Laboratory data

composition	standard entropy (experimental) [J/(mol K)]
AgI (P63mc, 298.15 K)	115.5
Fe0.99O (Fm-3m, powder, wüstite, 298 K)	60.46